Table 3. Band gap of some solids
Material	E_g (eV)
Cd₃PCl₃	2.7
PdPS	1.4
Pb₂P₂Se₆	1.88
As0.72P0.28	0.17
Rb₄GeP₄Se₁₂	2.0
P (black)	0.3
CdP₂	2.02
Pa	0
Pb₂Se₂O₇	3.49
AgPbBiSe₃	0.48